TiOsP has a band gap of 0 eV. It is a metal. Zirconium titanate (ZrTiO4) is known to have a band gap of approximately 3.65 eV.